| Crystal | E_g (eV) |
|---|---|
| Cd₄P₂Cl₃ | 2.21 |
| C₈H₆Cl₂N₂ | 3.8 |
| Zn₂NCl | 3.21 |
| CeClO | 3.05 |